Laboratory data

## H11C6N3 (C2/c, 193 K)
Experimental results
unit cell: 8.6 Å³ per atom